What is the band gap of Ag2BiO3? It is 1.25 eV. $E_g$(beryllium orthosilicate (Be2SiO4)) = 8.5 eV. Cobalt titanium trioxide is characterized by a band gap of around 2.25 eV. It takes 5.95 eV to lift an electron across the band gap of gadolinium oxyorthosilicate. Consider Sr2ZnTeO6, which has a band gap of around 4.14 eV. Praseodymium ruthenate exhibits a band gap of about 0.25 eV. Zr4Pd2O is a metal ($E_g$ = 0 eV). CeTi2O6 possesses a band gap of around 2.7 eV. Scandium(III) iodate (Sc(IO3)3) is characterized by a band gap of around 4.52 eV. With a band gap of 2.9 eV, InSbMoO6 is a semiconductor.